Nb3Cl8 is a semiconductor with a gap of approximately 1.12 eV.

What is the gap of NbRu3? It has none, as it is a metal.

Nb2B5 is a metallic conductor, and has no gap.

For La3NbO7, Eg = 3.9 eV.

CuNbO3 (monoclinic) has a 2.0 eV gap.

What is the gap of Nb2P5? It has none, as it is a metal.

The gap in Sr2YNbO6 amounts to 3.9 eV.

For Nb2PdSe5, the gap is zero.

NbSe2 is a metal (Eg = 0 eV).

NbPbS3 is metallic, so its gap is 0 eV.